Cd3P2
Gap: 0.55 eV

Mg2PN3
Gap: 5.0 eV

NaB3P2S10
Gap: 3.42 eV

Cd2P2Se6
Gap: 2.28 eV

Zn3P2
Gap: 1.5 eV

MnPS3
Gap: 3.0 eV

CdP4
Gap: 1.0 eV

FeP2
Gap: 0.37 eV

CoP3
Gap: 0.43 eV

GaP0.5As0.5
Gap: 2.03 eV